[lab-measured] Pt (Fm-3m, polycrystal): Slope da/dx of the cubic lattice constant of fcc Pt(1-x)Mg(x) against the Mg mole fraction x, from a linear fit within the solid solution (up to about 3.4 at.% Mg, a = 392.34 pm at x = 0); negative means that Mg contracts the lattice, here by about 0.05 pm per at.% Mg: value = -5.109 pm per unit mole fraction of Mg